Experimental results

Experiments find that KZrCuS3 (Cmcm, at an unstated temperature, by diffuse reflectance, on a powder) has an optical gap of 1.4 eV.
Experiment gives WS1.54Se0.48 (P-6m2, 1 layer, A exciton absorption peak) an optical gap of 1.84 eV.
Experiment gives Tl2TeBr6 (P4/mnc, optical) an optical gap of 2.06 eV.
Experiments find that LaMnO3 (Pnma, at an unstated temperature, by optical measurements) has an optical gap of 1.1 eV.
Experiment gives CuAlCl4 (P-42c, powder, diffuse reflectance edge) an optical gap of 4.3 eV.
Experiment gives Cd0.97Ni0.03O (Fm-3m, film, UV-visible absorption) an optical gap of 2.46 eV.
Experiment gives CrSBr (Pmmn, exciton resonance from polarised reflectance, 20 K) an optical gap of 1.37 eV.
Experiments find that AgBiO3 (R-3, taken as an indirect gap, at an unstated temperature, by diffuse reflectance, on nanoparticles) has an optical gap of 0.75 eV.
Experiments find that Cu2O (Pn-3m, film, 230 nm, UV-vis absorption) has an optical gap of 1.97 eV.
Experiment gives Cs2Sn0.25Ti0.75Br6 (Fm-3m, vacancy-ordered double perovskite, cubic, optical absorption) an optical gap of 1.81 eV.
Experiment gives La2Mn2Se2O3 (I4/mmm, powder, absorption onset) an optical gap of 1.38 eV.
Experiment gives Cs2TiBr6 (Fm-3m, powder, indirect optical onset) an optical gap of 1.88 eV.
Experiments find that Sn0.911Mg0.089O2 (P42/mnm, diffuse reflectance) has an optical gap of 3.82 eV.
Experiment gives Sn0.94Zr0.06O2 (P42/mnm, film, optical transmission) an optical gap of 3.68 eV.
Experiment gives WS2 (P63/mmc, monolayer, photoluminescence microscopy, 8 K) an optical gap of 2.03 eV.
Experiments find that Ge2Sb2Te5 (Fm-3m, optical absorption) has an optical gap of 0.5 eV.